formula, source, unit cell
"TaGeIr (F-43m, powder)", experimental, a = 5.965 Å
Ho2Ru2O7 (Fd-3m), experimental, "a = 10.142 Å, 11.85 Å³ per atom"
Ni11As8 (P41212), experimental, "a = 6.872 Å, c = 21.821 Å, 13.56 Å³ per atom"
Fe4O5 (Cmcm), experimental, "a = 2.896 Å, b = 9.822 Å, c = 12.581 Å, 9.94 Å³ per atom"